Band gap
- La3InO: 0 eV
- rhenium trioxide (ReO3): 0 eV